Experimental results

As measured, Sm2Fe15Si2 (R-3m) is found to have a unit cell of a = 8.52 Å, c = 12.428 Å. As measured, C6H13O2N (P-1, 150 K) is found to have a unit cell of 7.89 Å³ per atom. LaNb0.9V0.1O4 (C2/c, 295 K) was studied experimentally, and its unit cell equals b = 11.603 Å. As measured, As2P2S7 (P21/c) is found to have a unit cell of 25.00 Å³ per atom. Ag3SbS3 (R3c) was studied experimentally, and its unit cell equals a = 11.058 Å. As measured, CuAl0.5Ga0.5O2 (R-3m) is found to have a unit cell of a = 2.93 Å, c = 17.057 Å. As measured, UPt3 (P63/mmc, hexagonal MgCd3-type) is found to have a unit cell of a = 5.764 Å, c = 4.899 Å. LiH3Se2O6 (Pc) was studied experimentally, and its unit cell equals 10.77 Å³ per atom. As measured, BaZnFeF7 (P21/c, 293 K) is found to have a unit cell of 13.37 Å³ per atom. As measured, SrC8O6F4 (P21/c, 293 K) is found to have a unit cell of 14.34 Å³ per atom. NaK2Sb (P63/mmc) was studied experimentally, and its unit cell equals a = 5.61 Å, c = 10.93 Å. ErSi2Ru2 (I4/mmm) was studied experimentally, and its unit cell equals a = 4.026 Å, c = 9.813 Å, 15.91 Å³ per atom. As measured, C3H3Br (P-1, 150 K) is found to have a unit cell of 13.02 Å³ per atom. C16H19N6OPS (P-1, 100 K) was studied experimentally, and its unit cell equals 10.33 Å³ per atom. As measured, Cr2Ag2O7 (P-1) is found to have a unit cell of 13.74 Å³ per atom. ErNi4Al (P6/mmm) was studied experimentally, and its unit cell equals a = 4.91 Å, c = 4.034 Å. As measured, Ir0.37Sn0.63O2 (P42/mnm, film) is found to have a unit cell of a = 4.605 Å, c = 3.171 Å. As measured, Cu2CdGeS4 (Pmn21, powder) is found to have a unit cell of b = 6.556 Å. Hg5In2Te8 (F-43m, powder) was studied experimentally, and its unit cell equals a = 12.672 Å. As measured, Nb3Rh0.95Au0.05 (Pm-3n) is found to have a unit cell of a = 5.137 Å. As measured, Cr1.1Fe0.9O3 (R-3c) is found to have a unit cell of a = 5.004 Å, c = 13.621 Å. K2PdCl4 (P4/mmm) was studied experimentally, and its unit cell equals a = 7.026 Å, c = 4.08 Å, 28.77 Å³ per atom. LiI (Fm-3m, film) was studied experimentally, and its unit cell equals a = 6.026 Å. Cr3Cu2SbS8 (Fd-3m) was studied experimentally, and its unit cell equals a = 9.993 Å. As measured, Fe2Cu2Ge4O13 (P21/m, 320 K) is found to have a unit cell of 11.85 Å³ per atom. ErVO4 (I41/amd) was studied experimentally, and its unit cell equals a = 7.098 Å, c = 6.272 Å, 13.17 Å³ per atom. NaH4C3BrO4 (P-1, 293 K) was studied experimentally, and its unit cell equals 11.65 Å³ per atom. SrRh2 (Fd-3m, powder, cubic Laves phase C15 (MgCu2 type), 300 K) was studied experimentally, and its unit cell equals a = 7.707 Å. As measured, C6H8O2N3I (P-1, 298 K) is found to have a unit cell of 11.45 Å³ per atom. CaH4SO6 (C2/c) was studied experimentally, and its unit cell equals 10.24 Å³ per atom. CdTe (F-43m) was studied experimentally, and its unit cell equals a = 6.48 Å. As measured, Tm2Ge2O7 (P41212) is found to have a unit cell of c = 12.293 Å.